Band gap
- Nb5Si3: 0 eV
- Nb2B5: 0 eV
- Nb4AlC3: 0 eV
- AgNb0.35Ta0.65O3: 3.0 eV